Measured properties

Measurements on PrB2Ru3 (P6/mmm) yield a unit cell of a = 5.532 Å, c = 3.015 Å, 13.32 Å³ per atom. By experiment, one obtains for MnAsO4 (P21/c, 293 K) a unit cell of 11.89 Å³ per atom. By experiment, one obtains for Pr2VFeO6 (Pnma) a unit cell of a = 5.579 Å, b = 7.784 Å, c = 5.487 Å. Measurements on C13H17Cl2N5O2Pt (P-1, 301 K) yield a unit cell of 11.02 Å³ per atom.